| Crystal | $E_g$ (eV) |
|---|---|
| Na2ZnGe2Se6 | 2.36 |
| K3AgSn3Se8 | 1.8 |
| KCeSe4 | 1.59 |
| Ga2Se0.3Te2.7 | 1.15 |